The band gap of Pr2TeO6 is approximately 3.7 eV.

Eg(Rb2TeBr6) = 2.19 eV.

The band gap in Te3Cl2 amounts to approximately 1.52 eV.

Cd0.9716Zn0.0284Te's band gap is around 1.53 eV.

For Zn3Ga2Te6, Eg = 1.53 eV.

The accepted value for the band gap of Hg2GeTe4 is 0.4 eV.